[experimental] Zn0.6Co2.4O4 (Fd-3m, nanostructure): unit cell = a = 8.108 Å
[experimental] LaIrAsO (P4/nmm): unit cell = a = 4.087 Å
[experimental] Fe12PbO19 (P63/mmc): unit cell = a = 5.877 Å, c = 23.02 Å, 10.76 Å³ per atom
[experimental] K7NbAs4 (Pmn21): unit cell = a = 10.192 Å, c = 8.306 Å
[experimental] FePS3 (C2/m): unit cell = 19.73 Å³ per atom
[experimental] Ho2SiO5 (P21/c): unit cell = 12.47 Å³ per atom
[experimental] NiTe2 (P-3m1): unit cell = c = 5.26 Å
[experimental] LaTaTiO6 (Pnma, 293 K): unit cell = a = 10.94 Å, b = 7.58 Å, c = 5.46 Å
[experimental] CeBiS2O (P4/nmm, 295 K): unit cell = c = 13.49 Å
[experimental] C4H2N2O4 (P21/c, 293 K): unit cell = b = 8.622 Å
[experimental] Tb4Si3S12 (P21/c): unit cell = 22.68 Å³ per atom
[experimental] LiB2H8C2NOF6 (Cmcm, 100 K): unit cell = a = 9.088 Å, b = 11.467 Å, c = 7.555 Å, 9.37 Å³ per atom
[experimental] AlH5C6P2O6 (P21/c, 295 K): unit cell = 10.54 Å³ per atom
[experimental] Cr5B3 (I4/mcm, 294 K): unit cell = a = 5.473 Å, c = 10.079 Å
[experimental] HgI (I4/mmm): unit cell = a = 4.92 Å, c = 11.61 Å, 35.13 Å³ per atom
[experimental] FeSi2 (Cmce, powder, 300 K): unit cell = a = 9.877 Å, b = 7.8 Å, c = 7.832 Å
[experimental] C10H16N2O3S4 (C2/c, 3-layer polytype, 300 K): unit cell = a = 25.564 Å, b = 4.141 Å, c = 15 Å
[experimental] CeNiSb3 (Pbcm, 298 K): unit cell = a = 12.917 Å, b = 6.121 Å, c = 12.093 Å, 23.90 Å³ per atom
[experimental] NaTcO4 (I41/a, 100 K): unit cell = a = 5.295 Å, c = 11.747 Å
[experimental] YGa1.82Al0.18 (P6/mmm, film): unit cell = a = 4.238 Å
[experimental] KSbP2Se6 (P21): unit cell = 27.52 Å³ per atom
[experimental] W17O47 (P2/m): unit cell = a = 18.84 Å, b = 3.787 Å, c = 12.33 Å
[experimental] Na2MgPb (P63/mmc, 293 K): unit cell = c = 10.171 Å
[experimental] TbTe (Fm-3m): unit cell = a = 6.137 Å, 28.89 Å³ per atom
[experimental] MoO3 (Pnma): unit cell = a = 13.855 Å, b = 3.696 Å, c = 3.963 Å, 12.68 Å³ per atom
[experimental] Cs2Ga2Se5 (C2/c, powder, 293 K): unit cell = c = 13.012 Å
[experimental] Bi3.5S2Te1.5 (R-3m): unit cell = a = 4.258 Å, c = 39.54 Å
[experimental] CsZnTiF6 (Fd-3m): unit cell = a = 10.5 Å
[experimental] Zr2Ni (I4/mcm): unit cell = a = 6.477 Å, c = 5.241 Å, 18.32 Å³ per atom
[experimental] TaP2C16Br4 (P21/c): unit cell = 24.62 Å³ per atom
[experimental] GdTiO3 (Pnma, 290 K): unit cell = a = 5.701 Å, b = 7.674 Å, c = 5.403 Å
[experimental] FeBPbO4 (Pnma): unit cell = a = 6.984 Å, b = 5.974 Å, c = 8.345 Å, 12.43 Å³ per atom